| Crystal | E_g (eV) |
|---|---|
| Pd2SnU2 | 0 |
| BaSn(PO4)2 | 3.65 |
| Ni2SnU2 | 0 |
| Cu2MgSnS4 | 1.6 |